NaAsS2 exhibits a bandgap of around 2.23 eV.

NaAg2 is metallic, so its bandgap is 0 eV.

The valence and conduction bands of NaTePO5 are separated by around 3.83 eV.

The valence and conduction bands of Na4SnSe4 are separated by 2.17 eV.

NaInS0.5Se1.5 is a semiconductor whose bandgap is about 2.48 eV.

Na4MgGe2Se6 has a 2.53 eV bandgap.

Na2In2GeS6 is a wide-gap material with a bandgap of 3.17 eV.

NaHfCuS3 is a semiconductor with a bandgap of 1.5 eV.

NaF is known to have a bandgap of around 11.5 eV.

Another example is Na2La2Ti3O10, with a bandgap of approximately 3.5 eV.